| Crystal | Gap (eV) |
|---|---|
| Dy | 0 |
| ErMnO₃ | 1.6 |
| EuErCuSe₃ | 1.79 |
| Er | 0 |
| Er₂S₃ | 2.58 |
| EuErCuS₃ | 1.93 |